Cd0.56Mg0.44Se has a wider energy gap (2.7 eV) than Cu₂I₂Se₆ (1.95 eV).